Table 9. Gap of some solids
Material	Eg (eV)
SnS1.25Se0.75	1.71
SnSe0.8Te0.2	0.6
CeSn3	0
BaHgSnS4	2.77